Experimental results

composition, source, elastic constant C13 [GPa]
"Ca2MgSi2O7 (P-421m, 295 K)", measured, 66
"CaNdGa3O7 (P-421m, 295 K)", measured, 71
"KLiSO4 (P63, at room temperature, by ultrasonic measurement, on a single crystal)", measured, 22
PbMoO4 (I41/a), measured, 53